The accepted value for the bandgap of sodium tetratungstate (Na₂W₄O₁₃) is 3.1 eV. It takes 3.71 eV to lift an electron across the bandgap of lithium triniobate (LiNb₃O₈). The bandgap of (Al0.17Ga0.83)2O3 is 4.98 eV. With a bandgap of approximately 3.1 eV, bismuth titanate niobate (Bi₃TiNbO₉) is a wide-gap material.